GeBi4Te7
Gap: 0.21 eV

Bi2TeO5
Gap: 3.21 eV

Bi3Te
Gap: 0 eV

Al2Te3
Gap: 2.5 eV

SmTe
Gap: 0.63 eV

NaScTe2
Gap: 1.2 eV